Ba2As2S4.8Se0.2's bandgap is 1.92 eV. MgSiAs2 is a semiconductor with a bandgap of 1.83 eV.